| Crystal | Energy gap (eV) |
|---|---|
| LiMn2O4 | 1.2 |
| Li2BaGeSe4 | 2.4 |
| Li4SnS4 | 3.54 |
| LiTaO3 | 4.7 |